CsCl (Fm-3m, powder): Onset temperature, on heating at ambient pressure, of the structural transition of pure CsCl from the CsCl type (Pm-3m, stable below) to rocksalt (Fm-3m, stable above) | lab-measured | value 471 degrees C
Ni (Fm-3m): Chemical order-disorder temperature of Ni with 25 at.% Pt (Ni3Pt): on cooling below it, the disordered fcc solid solution orders into the cubic L1_2 structure | lab-measured | value 580 degrees C